How wide is the bandgap in Ba2YInTe5? It's 1.36 eV.

CsInTe2 is a semiconductor whose bandgap is around 2.16 eV.